Reported measurements

formula	value (experimental) [GPa/degC]
MnGeO3 (R-3): Clapeyron slope dP/dT of the pressure-induced ilmenite-to-perovskite transition of MnGeO3 between 700 and 1400 degC; negative means the transition pressure falls on heating (uncertainty 0.0006 GPa/degC)	-0.0034